Laboratory data

MgCd (Pmma) was studied experimentally, and its unit cell equals a = 5.005 Å, b = 3.227 Å, c = 5.277 Å, 21.31 Å³ per atom.
Ce3Fe0.1Ga1.6S7 (P63) was studied experimentally, and its unit cell equals a = 10.086 Å, c = 6.044 Å.
Th3Sb4 (I-43d) was studied experimentally, and its unit cell equals a = 9.384 Å, 29.51 Å³ per atom.
ZnGeP3H15C6N2O12 (P-1, 288 K) was studied experimentally, and its unit cell equals 9.83 Å³ per atom.
MnZn13 (C2/m) was studied experimentally, and its unit cell equals a = 13.483 Å, b = 7.663 Å, c = 5.134 Å.
H4C6BrClO (P21/c, 150 K) was studied experimentally, and its unit cell equals 13.05 Å³ per atom.
ThNiSi (I41md, polycrystal) was studied experimentally, and its unit cell equals a = 4.07 Å, c = 14.09 Å.
As measured, HgSe (F-43m, zincblende, 293 K) is found to have a unit cell of a = 6.085 Å.
Co2FeAl0.4Si0.6 (Fm-3m) was studied experimentally, and its unit cell equals a = 5.67 Å.
Ca3Mg2Ni13 (R-3m) was studied experimentally, and its unit cell equals a = 4.978 Å, c = 36.18 Å.
CsPbBr3 (Pm-3m) was studied experimentally, and its unit cell equals a = 5.87 Å, 40.45 Å³ per atom.
As measured, Ho5Rh2In4 (Pbam, polycrystal, 295 K) is found to have a unit cell of a = 7.942 Å, b = 18.02 Å.
Y2O2S (P-3m1, powder) was studied experimentally, and its unit cell equals a = 3.784 Å.
CsTiP2S8 (Cc, 220 K) was studied experimentally, and its unit cell equals 26.80 Å³ per atom.
Ca2ThSi8O20 (I422) was studied experimentally, and its unit cell equals a = 7.483 Å, c = 14.893 Å, 13.45 Å³ per atom.
As measured, ZnCo3N (Pm-3m) is found to have a unit cell of a = 3.764 Å.